Measured properties

compound & method & plasma energy [eV] \\
\hline
Ti0.85Sc0.15N (Fm-3m, film) & experiment & 6.73 \\
CaFe2As2 (I4/mmm, in the basal plane, 300 K) & experiment & 1.86 \\
FeSe (P4/nmm, roughly, in the basal plane, from two Drude terms together, at 8 and 300 K, by infrared and optical reflectance, on a film) & experiment & 1.36 \\
LiFeAs (P4/nmm, in the basal plane) & experiment & 1.02 \\
ZrN (Fm-3m, film) & experiment & 8.08 \\
Pt (Fm-3m) & experiment & 5.15 \\
V3Si (Pm-3n, by far-infrared transmission, on a film) & experiment & 2.9 \\
ZrN (Fm-3m, film, 295 K) & experiment & 7.35 \\
MnSi (P213, from 10 to 300 K, by infrared reflectance and ellipsometry, on a single crystal) & experiment & 2.32 \\
WN0.98 (Fm-3m, film, 295 K) & experiment & 10.5 \\
Cu (Fm-3m, by fitting optical data) & experiment & 8.8 \\
YNi2B2C (I4/mmm) & experiment & 4.25 \\
RuO2 (P42/mnm, in the basal plane) & experiment & 3.16 \\
Au0.5Ag0.5 (Fm-3m, film) & experiment & 9.02 \\
ReO3 (Pm-3m) & experiment & 5.5 \\